MnC2(SN)2
Band gap: 4.2 eV

CaNbO2N
Band gap: 2.0 eV

CaSiN2 (orthorhombic)
Band gap: 4.16 eV

ThNCl
Band gap: 3.79 eV

Ga0.999Eu0.001N
Band gap: 3.39 eV

BeGeN2
Band gap: 4.9 eV